Reported measurements

compound & method & unit cell \\
\hline
C13H5N2S2 (P-1, 298 K) & experiment & 12.22 Å³ per atom \\
AlAgO2 (R-3m, 3-layer polytype, powder) & experiment & a = 2.89 Å, c = 18.27 Å \\
Dy4RhIn (F-43m) & experiment & a = 13.545 Å \\
HfH14C6N2O2F4 (C2/c, 100 K) & experiment & 9.73 Å³ per atom \\
V3H18C5Se6N2O21 (P1, 100 K) & experiment & 10.77 Å³ per atom \\
CsGdSiS4 (P212121) & experiment & a = 6.375 Å, b = 6.698 Å, c = 17.709 Å, 27.00 Å³ per atom \\
Li3BO3 (P21/c) & experiment & 8.74 Å³ per atom \\
NdAgAs2 (Pnma, powder) & experiment & b = 4.004 Å \\
CsCaBr3 (Pm-3m) & experiment & a = 5.69 Å \\
PbTaSe2 (P-6m2, alpha phase, hexagonal) & experiment & a = 3.45 Å, c = 9.35 Å \\
NaCu2H3(SO5)2 (C2/m) & experiment & a = 8.809 Å, b = 6.187 Å, c = 7.509 Å \\
SrTi0.98Nb0.02O3 (Pm-3m, 297 K) & experiment & a = 3.908 Å \\